$E_g$(TlTaS3) = 0.78 eV. What is the bandgap of yttrium orthotantalate (YTaO4)? It is 5.1 eV. The conduction band of trilithium tantalate (Li3TaO4) lies 4.65 eV above its valence band. For Ta3Au, the bandgap is zero. The accepted value for the bandgap of tantalum dioxide fluoride (TaO2F) is around 4.1 eV. Another example is tantalum trisulphide, with a bandgap of approximately 0.14 eV.